C8H8INO4S (P-1, 296 K) was studied experimentally, and its unit cell equals 11.80 Å³ per atom. Ta (P-421m) was studied experimentally, and its unit cell equals a = 10.184 Å, c = 5.306 Å, 18.34 Å³ per atom. As measured, Ta2SnO7 (C2/c) is found to have a unit cell of 11.56 Å³ per atom. As measured, Cs2Li2GeO4 (P-1) is found to have a unit cell of 16.72 Å³ per atom. V15Cr (Im-3m) was studied experimentally, and its unit cell equals a = 3.017 Å. C4H4BrN (C2/m, 295 K) was studied experimentally, and its unit cell equals 12.27 Å³ per atom. Cs2TiBr6 (Fm-3m, nanostructure) was studied experimentally, and its unit cell equals a = 10.72 Å. Ca0.74Y0.26F2.26 (Fm-3m, 293 K) was studied experimentally, and its unit cell equals a = 5.516 Å. As measured, H16PtC3Br4N4O (P21/c, 100 K) is found to have a unit cell of 11.74 Å³ per atom. As measured, NaUB5O11F (P21/c, 100 K) is found to have a unit cell of 11.41 Å³ per atom. CsSnCl3 (P21/c) was studied experimentally, and its unit cell equals 34.30 Å³ per atom. As measured, YbAl3Pd2 (P6/mmm, 300 K) is found to have a unit cell of a = 9.296 Å, c = 4.202 Å, 17.47 Å³ per atom.